## La2CCl (R-3m)
Experimental results
unit cell: a = 3.88 Å, c = 21.69 Å, 23.5 Å³ per atom

## TiAl2 (Cmmm)
Experimental results
unit cell: a = 3.96 Å, b = 12.09 Å

## CuTeBr (Fddd)
Experimental results
unit cell: a = 14.17 Å, b = 23.22 Å, c = 23.22 Å, 26.5 Å³ per atom

## Fe0.185Ir0.815 (Fm-3m, 295 K)
Experimental results
unit cell: a = 3.81 Å